The bandgap in K4Hf3Se14 amounts to around 2.02 eV.

HfZn2 has a bandgap of 0 eV. It is a metal.

Hf5Re24 is a metal, with no bandgap.

BaHf0.54Zr0.46S3 is characterized by a bandgap of around 1.94 eV.